Laboratory data

Measurements on Co2FeGa (Fm-3m) yield a unit cell of a = 5.74 Å. By experiment, one obtains for CaMg2H24Cl6O12 (R-3) a unit cell of a = 10.14 Å, c = 17.32 Å, 11.4 Å³ per atom. Measurements on Cu3P (P63cm) yield a unit cell of a = 7 Å, c = 7.14 Å, 12.6 Å³ per atom. Measurements on C10H4F3NO2S (P21/c, 120 K) yield a unit cell of a = 6.01 Å. By experiment, one obtains for Ge5F12 (P21/c) a unit cell of 15.1 Å³ per atom. By experiment, one obtains for TiS2 (P-3m1, powder) a unit cell of a = 3.4 Å. Measurements on TiO2 (Pbca) yield a unit cell of a = 5.14 Å, b = 9.19 Å, c = 5.45 Å, 10.7 Å³ per atom. Measurements on MgTi2O4 (Fd-3m, powder, cubic spinel, 275 K) yield a unit cell of a = 8.5 Å. Measurements on TiTe2 (P-3m1, monolayer, 1T monolayer, normal phase) yield a unit cell of a = 3.78 Å. By experiment, one obtains for H5C6N2Cl (P-1, 123 K) a unit cell of 12.6 Å³ per atom. Measurements on BiBO3 (P21/c) yield a unit cell of 13.1 Å³ per atom. By experiment, one obtains for As2.16Se1.91S0.93 (P21/c) a unit cell of a = 4.26 Å. Measurements on PdPbO2 (Imma, powder) yield a unit cell of a = 5.46 Å. Measurements on Na5YW4O16 (I41/a, 300 K) yield a unit cell of a = 11.44 Å, c = 11.34 Å, 14.3 Å³ per atom. Measurements on TbB4 (P4/mbm, powder, 295 K) yield a unit cell of a = 7.12 Å, c = 4.03 Å. Measurements on Ti0.5Cr0.5AlCo2 (Fm-3m, 295 K) yield a unit cell of a = 5.82 Å. By experiment, one obtains for PrFeO3 (Pnma) a unit cell of a = 5.58 Å, b = 7.79 Å, c = 5.48 Å, 11.9 Å³ per atom. Measurements on CaTi2O4 (Cmcm) yield a unit cell of a = 3.14 Å, b = 9.73 Å, c = 9.98 Å, 10.9 Å³ per atom. Measurements on Mg0.7Al0.15Li0.15B2 (P6/mmm, hexagonal AlB2-type (C32)) yield a unit cell of a = 3.07 Å, c = 3.45 Å. Measurements on LaVO4 (I41/amd, powder) yield a unit cell of a = 7.46 Å, c = 6.55 Å. Measurements on C6H2N3Cl3 (P21, 80 K) yield a unit cell of 14.4 Å³ per atom. Measurements on ReSe2Cl12 (Fdd2) yield a unit cell of a = 11.54 Å, b = 12.68 Å, c = 21.47 Å, 26.2 Å³ per atom. Measurements on C11H4ClCuF5N (P-1, 100 K) yield a unit cell of 12.3 Å³ per atom. Measurements on AsC3S3NF11 (P21/c, 293 K) yield a unit cell of 15.5 Å³ per atom.